For Zr2SeC, the energy gap is zero. LaNiC2 is a metal (E_g = 0 eV). For C22H22N2O2S2, the energy gap is around 2.73 eV. The conduction band of C14H10 lies 3.9 eV above its valence band. YNiBC has an energy gap of 0 eV. It is a metal. C10H8 is characterized by an energy gap of around 5.0 eV. Ti2GeC has an energy gap of 0 eV. It is a metal. Mo3Al2C is a metal (E_g = 0 eV). What is the energy gap of V6C5? It has none, as it is a metal. For MoVC, the energy gap is zero.